Some typical values of the energy gap are 1.0 eV for tin(IV) selenide (SnSe₂), 1.16 eV for germanium monoselenide (GeSe), 3.67 eV for Pb₂NbO₂(SeO₃)₂Cl, 1.6 eV for Ga2.5As1.5Se1.5, 2.0 eV for K₂Ag₂GeSe₄ and 2.11 eV for EuAgSeF.